The band gap of RbPb2Cl2Br3 is 3.62 eV.

PbCO3 is a wide-gap material with a band gap of 4.4 eV.

Cs2PbI2Cl2 (Eg = 3.04 eV) is a wide-gap material.

PbTe exhibits a band gap of 0.31 eV.

Na6Pb3(PS4)4's band gap is around 2.7 eV.

PbFe12O19 has a wider band gap (2.3 eV) than PbS0.5Se0.5 (0.33 eV).

CsPbBr2.1Cl0.9 is known to have a band gap of 2.47 eV.

The valence and conduction bands of Pb0.85Sn0.15Te are separated by 0.11 eV.

Take the band gap of PbGeS3 to be 2.57 eV.